| Compound | Eg (eV) |
|---|---|
| B4Rh4Tm | 0 |
| HoB12 | 0 |
| NiB | 0 |
| GdAl3(BO3)4 | 7.08 |
| B2S3 | 3.7 |
| BAs | 1.82 |